For Mg(ScSe2)2, E_g = 2.3 eV. ScBr3 is known to have a bandgap of approximately 3.5 eV. Another example is RbSc(SeO3)2, with a bandgap of 4.9 eV. With a bandgap of 1.1 eV, ScP is a semiconductor. Mg(ScS2)2 is a semiconductor. Its bandgap is around 3.0 eV. With a bandgap of about 3.91 eV, ScCuCa0.01O2 is a wide-gap material. Another example is ScV0.1P0.9O4, with a bandgap of 4.24 eV. For Sc6RhTe2, the bandgap is zero. ScPO4 is characterized by a bandgap of around 7.2 eV. NiSc2 has a bandgap of 0 eV. It is a metal.